The band gap is 4.12 eV for KPb₂Br₅ and 2.2 eV for Cs₂TeBr₆.